bismuth nickel oxide
Bandgap: 1.1 eV

NiOOH
Bandgap: 1.75 eV

nickel trialuminide (NiAl₃)
Bandgap: 0 eV

nickel dichloride (NiCl₂)
Bandgap: 4.7 eV

nickel bromide (NiBr₂)
Bandgap: 3.5 eV

trinickel tellurate
Bandgap: 2.6 eV

CaNi₃
Bandgap: 0 eV

Sr2Ni0.4Zn0.6TeO6
Bandgap: 3.86 eV

Li0.016Ni0.984O
Bandgap: 3.85 eV

SrNi₂Ge₂
Bandgap: 0 eV